compound	band gap (experimental) [eV]
Ca(SbO3)2 (P-31m, powder, optical)	5.0
CdI2 (P-3m1, 4-layer polytype, film, 250 nm, optical absorption, 295 K)	2.93
CdTe (F-43m, film, optical absorption)	1.47
Cu12As4S13 (I-43m, nanostructure)	1.75
GeS0.39Se0.61 (Pnma, room-temperature absorption)	1.33
InSe (R3m, film, layered, electroreflectance (electroabsorption by reflection), 300 K)	1.23
Ca2Pb (Pnma, temperature dependence of resistivity)	0.46
AgSbO3 (Fd-3m, powder, spectroscopic ellipsometry)	2.3
Nb2O5 (P2/m, powder, monoclinic, diffuse reflectance spectroscopy)	3.1
CaMoO4 (I41/a, tetragonal scheelite, optical absorption)	4.5
Sr2CuO3 (Immm, single-chain cuprate)	1.5
In0.541Ga0.459As (F-43m, film, zinc blende, tetragonally strained, optical absorption, 4 K)	0.8
WSe2 (P63/mmc, optical absorption and photoresponse, 295 K)	1.35
Al0.89B0.11N (P63mc, film, optical band gap)	5.8
Ta0.5Hf0.5N0.5O1.5 (P21/c, diffuse reflectance)	2.27
CuAlTe2 (I-42d)	2.06